Values from experiment

Experiments find that EuNi2P2 (I4/mmm) has a plasma energy of 3.9 eV.